Tungstia is known to have a bandgap of around 2.7 eV. The conduction band of Li2Co(WO4)2 lies 2.96 eV above its valence band. The bandgap of tungsten monoboride is 0 eV, as it is metallic. For tungsten hemicarbide, the bandgap is zero.